Reported measurements

Experiment gives GaS (P63/mmc) an ionisation energy of 6.5 eV.
Experiment gives Te2Mo (P63/mmc, film, 5.6 nm) an ionisation energy of 5 eV.
Experiment gives SnS2 (P-3m1, (001) face, 2H polytype, hexagonal layered, 300 K) an ionisation energy of 6.4 eV.